BaCeCuS3 (E_g = 1.8 eV) is a semiconductor.

What is the band gap of Ba3Ge2O4Te3? It is 2.08 eV.

BaCu2S2 is a semiconductor whose band gap is around 2.3 eV.

Barium silicide (BaSi2) is a semiconductor. Its band gap is 1.3 eV.

Ba0.6Sr0.4TiO3 has a band gap of approximately 3.1 eV.

The valence and conduction bands of Ba1.764H2.529I are separated by 3.1 eV.